GaP (F-43m) was studied experimentally, and its electron affinity equals 3.8 eV.
As measured, CH3NH3SnBr3 (Pm-3m, film) is found to have an electron affinity of 3.42 eV.
BiSeI (Pnma, film) was studied experimentally, and its electron affinity equals 4.1 eV.
CsSnCl3 (Pm-3m, film) was studied experimentally, and its electron affinity equals 3.47 eV.
Te2Mo (P63/mmc, film, 5.6 nm) was studied experimentally, and its electron affinity equals 4.14 eV.
As measured, SrTiO3 (Pm-3m, perovskite) is found to have an electron affinity of 4.1 eV.
Cu2O (Pn-3m, cuprite) was studied experimentally, and its electron affinity equals 3.2 eV.
CsAu (Pm-3m, film) was studied experimentally, and its electron affinity equals 1.5 eV.
As measured, SnH5CI3N2 (Amm2, film) is found to have an electron affinity of 4.12 eV.
As measured, SnS (Pnma, film, (100) face, layered SnS) is found to have an electron affinity of 3.52 eV.